Some typical values of the bandgap are 0.06 eV for Ag₂Te and 1.45 eV for ThTeO.